Nb3Be is metallic, so its band gap is 0 eV.

RuBe2 is a metallic conductor, and has no band gap.

The conduction band of beryllium selenide (BeSe) lies 4.2 eV above its valence band.

How wide is the band gap in beryllium sulfide (BeS)? It's 5.5 eV.

What is the band gap of NbBe12? It has none, as it is a metal.

The accepted value for the band gap of BeGeN2 is 4.9 eV.

Uranium beryllide is metallic, so its band gap is 0 eV.

For beryllium aluminium oxide, $E_g$ = 9.0 eV.

Barium indate possesses a band gap of 2.94 eV.

Consider BaY2NiO5, which has a band gap of 2.3 eV.